For Yb2Ni12As7, the band gap is zero.

The band gap is 1.6 eV in Ga2.5As1.5Se1.5, against 0.23 eV in Cd3As1.32P0.68.

CsBaAsS4 possesses a band gap of 2.91 eV.

Tl3AsS4 is a semiconductor with a band gap of about 1.8 eV.

BaFe2As2 is a metal, with no band gap.

For LaZnAsO, the band gap is approximately 1.5 eV.

As2O3 exhibits a band gap of approximately 4.0 eV.

How wide is the band gap in K7TaAs4? It's 1.8 eV.

SiAs has a band gap of around 1.45 eV.